| Compound | Eg (eV) |
|---|---|
| Cs5Cu3Cl6I2 | 3.74 |
| NbS2Cl2 | 1.89 |
| Ba1.724H2.447Cl | 3.1 |
| Pb5(VO4)3Cl | 2.99 |